Researchers measured C22H16N2O (P1, 293 K) and found that its unit cell is 9.95 Å³ per atom.